Some typical values of the band gap are 1.72 eV for MnCd4Te5, 0 eV for lanthanum monotelluride (LaTe), 0.64 eV for SnSe0.7Te0.3 and 1.1 eV for EuGa2Te4.